For K2Ag2Sn2S6, E_g = 2.43 eV. The accepted value for the energy gap of Tl3VS4 is around 1.8 eV. ZnTm2S4 exhibits an energy gap of 3.6 eV. The conduction band of Zn0.07Cd0.93S lies approximately 2.5 eV above its valence band. Consider CuInS0.4Se1.6, which has an energy gap of 0.99 eV. What is the energy gap of La(OH)SO4? It is 5.18 eV. The conduction band of CeSF lies 2.08 eV above its valence band. Another example is Y4S3(Si2O7), with an energy gap of about 3.6 eV. For NaSbS2, E_g = 1.73 eV. For Hg3S2Cl2, the energy gap is 2.56 eV.